Measured properties

formula & method & value [degrees C] \\
\hline
Ag (Fm-3m, film): Temperature at which metastable hcp (2H) silver spontaneously transforms to the hexagonal 4H polytype, which lies in energy between hcp and the fcc ground state; not an equilibrium transition temperature & experiment & -4 \\
WO3 (P4/nmm, powder): Temperature of the orthorhombic-to-tetragonal structural transition on heating in WO3 with 2 mol% Nb2O5 (Nb on 3.9% of the metal sites); Nb lowers it from about 750 degrees C in pure WO3, and the reverse transition on cooling is at 440 degrees C & experiment & 510 \\